Experimental results

By experiment, one obtains for SbF3 (Ama2, for ¹²¹Sb, at 298 K, by nuclear quadrupole resonance, for Sb) a quadrupole coupling of 527.1 MHz.
By experiment, one obtains for CaGa2 (P63/mmc, for ⁶⁹Ga, by nuclear magnetic resonance, on a powder, for Ga) a quadrupole coupling of 18.3 MHz.
By experiment, one obtains for K2CrO4 (Pnma, for ⁵³Cr, at 295 K, by nuclear magnetic resonance, for Cr) a quadrupole coupling of 1.76 MHz.
By experiment, one obtains for LiNbO3 (R3c, for ⁹³Nb, for Nb) a quadrupole coupling of 22.02 MHz.
By experiment, one obtains for V2O5 (Pmmn, for ⁵¹V, by nuclear magnetic resonance, on a single crystal, for V) a quadrupole coupling of 0.805 MHz.
By experiment, one obtains for Sc (P63/mmc, for ⁴⁵Sc, at 293 K, by nuclear magnetic resonance, on a polycrystal, for Sc) a quadrupole coupling of 2.02 MHz.